Laboratory data

compound, source, value [%]
"Al2O3 (R-3c): change in the second interlayer spacing (O to Al) of the Al-terminated (0001) surface, relative to the bulk spacing (negative is a contraction)", experimental, 16
"La2O3 (Ia-3, film): Lattice mismatch to GaAs, (a_oxide - 2a_GaAs)/2a_GaAs, of cubic La2O3 with 45% of La replaced by Y (La1.1Y0.9O3), against +0.04% without Y; negative means a smaller lattice constant, so Y contracts the lattice", experimental, -3.32
BeSe (F-43m): Volume decrease of BeSe on going from zinc blende to the NiAs structure at the transition pressure (about 56 GPa); positive means the NiAs phase is smaller (one figure quoted for both BeSe and BeTe), experimental, 11.5
"LiMnAs (P4/nmm, film): Change in unit-cell volume from bulk LiMnAs (positive is expansion) under about 0.4% biaxial tension in the (001) plane, in an epilayer fully strained to InAs (in-plane spacing 4.283 Å against 4.267 Å in the bulk); the c axis contracts", experimental, 0.2